What is the band gap of LaBr₃? It is 5.3 eV. What is the band gap of AlLa? It has none, as it is a metal. LaY is a metal ($E_g$ = 0 eV). For CdLa₂S₄, the band gap is 2.6 eV. What is the band gap of La₇Ni₃? It has none, as it is a metal. LaPd₂Sb₂ is a metal ($E_g$ = 0 eV). LaTa₃O₉ is a wide-gap material whose band gap is approximately 3.87 eV. LaMg₂ has no band gap: it is a metal. The conduction band of LaH₃ lies about 1.87 eV above its valence band. The band gap of La₂CrO₆ is about 2.39 eV.